Reported measurements

- LuInCu4 (F-43m): unit cell (measured) a = 7.148 Å
- LaFeO3 (Pnma, powder, orthorhombic perovskite, Pnma setting, 300 K): unit cell (measured) a = 5.56 Å, b = 7.85 Å, c = 5.56 Å
- C8H10NO4 (P-1, 293 K): unit cell (measured) 8.92 Å³ per atom
- La2Cu2O5 (Pbam): unit cell (measured) a = 5.549 Å, b = 10.477 Å, c = 3.88 Å, 12.53 Å³ per atom